Pd₃P is a metal (E_g = 0 eV).

What is the band gap of BaNi₂P₂? It has none, as it is a metal.

Palladium phosphide sulfide (E_g = 1.4 eV) is a semiconductor.

Sn₃PO₅F is a wide-gap material whose band gap is approximately 3.62 eV.